BiSI (Pnma, film) by measurement -> electron affinity 4.3 eV
SnSe2 (P-3m1, film) by measurement -> electron affinity 5.2 eV
SnSe (Pnma, surface, (100) face, orthorhombic (GeS-type, Pnma)) by measurement -> electron affinity 4.03 eV
GaN (P63mc, film, (0001) face) by measurement -> electron affinity 3.1 eV
CdTe (F-43m) by measurement -> electron affinity 4.28 eV
Cu2BaGeSe4 (P31, film, trigonal) by measurement -> electron affinity 3.72 eV